What is the band gap of Ag8SiSe6? It is about 0.97 eV. Another example is Ag2ZrF2(SeO3)2, with a band gap of about 3.12 eV. AgCrO2 is characterized by a band gap of approximately 1.68 eV. Take the band gap of AgLa3GeS7 to be about 2.5 eV.